| Crystal | $E_g$ (eV) |
|---|---|
| Li3GaN2 | 4.15 |
| CuTaN2 | 1.5 |
| Ca3PbN | 0 |
| MgSiN2 | 5.6 |
| Ti2InN | 0 |
| TiN | 0 |
| Li0.02Mg0.99Zr0.99N2 | 2.0 |
| Zr3N4 (I-43d) | 1.6 |
| BaNbO2N | 1.7 |
| BN (hexagonal) | 5.96 |